SnTe(PbSe)4 exhibits a gap of 0.14 eV. Pb0.6Ge0.4Se's gap is around 0.4 eV. Eg(PbTe0.55Se0.35S0.1) = 0.32 eV. The conduction band of TlPb2Br0.5I4.5 lies about 2.39 eV above its valence band. Pb0.1Cd0.9I2's gap is 2.96 eV. The conduction band of Pb9Sb8S21 lies 1.5 eV above its valence band.